Table 5. Bandgap of some solids
Material	E_g (eV)
scandium sesquisulfide	2.8
ScCuCa0.05O2	3.93